Experimental results

Task: give the experimental result for KCoF3 (Pm-3m, powder, at 589 nm).
Answer: refractive index 1.468

Task: give the experimental result for ZnS (F-43m, at 600 nm).
Answer: refractive index 2.364